The forbidden gap is 0 eV for YbNi₂Ge₂, 0 eV for Fe₂Ge₂La, 1.75 eV for Cu2CdGeS2.4Se1.6, 0 eV for SrPtGe₃, 2.08 eV for Ba₃Ge₂O₄Te₃ and 0 eV for Ge₅Ir₃Y₂.